U3Bi4Ni3 is characterized by a bandgap of around 0.1 eV.

What is the bandgap of UPtGa5? It has none, as it is a metal.

For UPt5, the bandgap is zero.

Uranium(IV) oxide (UO2) is characterized by a bandgap of 2.1 eV.

Uranium diantimonide is a metallic conductor, and has no bandgap.

CsCdTmTe3 is a semiconductor. Its bandgap is approximately 2.01 eV.